Some typical values of the band gap are 0 eV for Pr, 1.99 eV for PrFeO₃, 0 eV for PrOs₄Sb₁₂ and 1.87 eV for Pr₄Se₃O₄.